Table 2. Gap of some solids
Material	E_g (eV)
CuSe2Cl	1.45
copper manganese tin selenide (Cu2MnSnSe4)	0.88
YbCu2Ge2	0
ScCuCa0.01O2	3.91
BiCuSeO	0.8
KCu4S3	0
copper cobaltite (CuCo2O4)	1.38
Rb3Cu8S6	0
Cu3AsS4	1.24
Ag1.5Cu1.5PS4	2.37